{"formula": "In1.96Co0.04O3 (Ia-3, nanostructure, UV-visible)", "source": "measured", "band gap [eV]": 2.9}
{"formula": "AgInSe2 (I-42d, chalcopyrite, optical absorption, 100 K)", "source": "measured", "band gap [eV]": 1.23}